Another example is ZnAl₂Se₄, with a band gap of 3.5 eV.

YbZnSn is a metal ($E_g$ = 0 eV).

What is the band gap of BaSrZnWO₆? It is 3.5 eV.

For Ag0.5In0.5ZnS2, $E_g$ = 1.95 eV.

Ag₂ZnGeS₄ is a semiconductor. Its band gap is 2.5 eV.

It takes around 2.62 eV to lift an electron across the band gap of Zn₂In₂S₅.